BaZnBO₃F's band gap is around 5.56 eV. For SnO₂, $E_g$ = 3.6 eV. CsB₃O₅ is characterized by a band gap of 7.42 eV. Going from RbWTaO₆ to NaTaO₃, the band gap rises from 3.8 eV to 4.0 eV. PbSeO₄'s band gap is about 4.3 eV. Bi₃O₄Cl is a semiconductor with a band gap of 2.8 eV. LuFe₂O₄ has a band gap of 0.5 eV. Si₂Al₄O₄N₄ exhibits a band gap of 5.0 eV. MgCu₂O₃ is a semiconductor with a band gap of about 1.0 eV.